The band gap is 0 eV for Cr5Ru3, 0.1 eV for CeRu4As12, 1.26 eV for Cu2GeS1.2Se1.8 and 2.61 eV for C10H4N4S4.